Consider Tl2SiSe3, which has a forbidden gap of around 2.1 eV.

Na2GeSe3 exhibits a forbidden gap of approximately 2.6 eV.

The accepted value for the forbidden gap of CuIn5Se8 is approximately 1.32 eV.

Another example is Tl2Ge2Se5, with a forbidden gap of 2.0 eV.